Take the energy gap of BiSbYO4Cl to be 2.35 eV. For PbHfO3, the energy gap is 3.4 eV. Mn4Ta2O9 is a wide-gap material with an energy gap of around 3.5 eV. NaNbO3 is known to have an energy gap of around 3.4 eV. Ba2MnO2Ag1.86Se2 exhibits an energy gap of 1.18 eV. Eg(SrNb2V2O11) = 2.01 eV.